Laboratory data

- Ce (Fm-3m): Activation energy of self-diffusion in fcc gamma-Ce, compatible with a vacancy mechanism (so vacancy formation plus migration energy, not the formation energy alone): value (lab-measured) 36600 cal/mol
- InP (F-43m): Solid-phase interaction parameter W of InP(1-x)Sb(x), with mixing enthalpy W*x*(1-x) (positive means mixing costs energy), derived from the measured InP-InSb phase diagram, in which InP dissolves under 2 mol% InSb: value (lab-measured) 6634 cal/mol
- La (Fm-3m, polycrystal, 1141.15 K): Enthalpy of the fcc to bcc transition of lanthanum at 868 °C and ambient pressure, H(bcc) minus H(fcc); positive means heat is absorbed on forming bcc (±4 cal/mol): value (lab-measured) 753 cal/mol
- Cu (Fm-3m): Activation energy for lattice diffusion of dilute Cd impurity atoms in Cu, 725-950 degC, per mole of Cd (Arrhenius energy of the tracer diffusivity, positive; not a heat of solution): value (lab-measured) 45700 cal/mol
- Fe (Im-3m): Partial molar enthalpy of solution of dilute interstitial C in bcc iron, per mole of C relative to graphite, between about 682 and 727 °C (positive: dissolving carbon costs energy): value (lab-measured) 26800 cal/mol